- C11H14NO2 (P1, 296 K): unit cell (experimental) 9.35 Å³ per atom
- Sr3Fe2Cl2O5 (I4/mmm): unit cell (experimental) a = 3.938 Å, c = 23.69 Å, 15.31 Å³ per atom
- HgV2(P2O7)2 (P-1): unit cell (experimental) a = 4.848 Å, b = 6.892 Å, c = 8.077 Å
- Sn0.8519Sb0.1481O2 (P42/mnm, nanostructure): unit cell (experimental) a = 4.74 Å, c = 3.189 Å
- V0.911W0.089O2 (P42/mnm, 295 K): unit cell (experimental) a = 4.566 Å, c = 2.869 Å
- CaV3O7 (Pnma, 175 K): unit cell (experimental) a = 10.421 Å, b = 10.369 Å, c = 5.29 Å, 12.99 Å³ per atom
- Sr3AlO4H (I4/mcm, powder): unit cell (experimental) a = 6.756 Å, c = 11.157 Å
- YbH16C6O11 (P-1, 100 K): unit cell (experimental) 8.94 Å³ per atom
- CeFeAsO (P4/nmm, powder, tetragonal ZrCuSiAs type, 300 K): unit cell (experimental) a = 4.003 Å, c = 8.644 Å
- SrP4H22C4O18 (C2/c): unit cell (experimental) 9.81 Å³ per atom
- VBe12 (I4/mmm): unit cell (experimental) a = 7.278 Å, c = 4.212 Å
- EuNi5 (P6/mmm): unit cell (experimental) a = 4.92 Å, c = 3.931 Å, 13.73 Å³ per atom
- SnS2 (P-3m1, trigonal layered): unit cell (experimental) a = 3.646 Å, c = 5.893 Å
- C4H8O2N2S (P-1, 173 K): unit cell (experimental) 9.64 Å³ per atom
- MgTl (Pm-3m): unit cell (experimental) a = 3.635 Å, 24.02 Å³ per atom
- SiC4N4H10 (P21, 133 K): unit cell (experimental) 10.52 Å³ per atom
- NdSi2Ru2 (I4/mmm): unit cell (experimental) a = 4.169 Å, c = 9.7 Å, 16.86 Å³ per atom
- AgDyMo2O8 (I-4): unit cell (experimental) a = 5.226 Å, c = 11.459 Å
- InSb (Immm): unit cell (experimental) a = 3.18 Å
- CuTi2S4 (Fd-3m, powder, cubic spinel): unit cell (experimental) a = 9.999 Å
- RbIO3 (Pm-3m): unit cell (experimental) a = 4.52 Å, 18.47 Å³ per atom
- CeScGe (I4/mmm, powder, 300 K): unit cell (experimental) c = 15.982 Å
- Ca3Al2Si3O12 (Ia-3d, 348 K): unit cell (experimental) a = 11.853 Å, 10.41 Å³ per atom
- Cu2O (Pn-3m, powder, cubic cuprite): unit cell (experimental) a = 4.267 Å
- LaPb6BrO7 (Cmcm, 293 K): unit cell (experimental) a = 9.59 Å, b = 16.146 Å, c = 8.146 Å, 21.02 Å³ per atom
- FeH11C6N2Cl4 (P21, 293 K): unit cell (experimental) 13.05 Å³ per atom
- Pb2CS2O6 (Pnma): unit cell (experimental) a = 16.326 Å, b = 8.773 Å, c = 4.583 Å, 14.92 Å³ per atom
- CsIO3 (R3m): unit cell (experimental) c = 8.087 Å
- C6H7O2N3 (P21/c, 296 K): unit cell (experimental) 9.44 Å³ per atom
- La2Mo3O12 (C2/c): unit cell (experimental) 15.21 Å³ per atom
- La3BCCl3 (P21/m): unit cell (experimental) 22.15 Å³ per atom
- C14H14Cl2N2OZn (P-1, 293 K): unit cell (experimental) 11.29 Å³ per atom